Bandgap
- Sn7Ru3: 0 eV
- RuSb2Te: 1.2 eV
- RuSbTe: 0.5 eV
- RuSi: 0.26 eV
- RuGe: 0.15 eV
- Mo3Ru: 0 eV